BiOBr0.375I0.625 is a semiconductor with a gap of 1.76 eV. The valence and conduction bands of strontium indate (SrIn2O4) are separated by about 3.6 eV.